Band gap
- K2Zn3Se4: 3.0 eV
- KClO4: 6.0 eV
- KBr: 7.4 eV
- KTaN2: 2.5 eV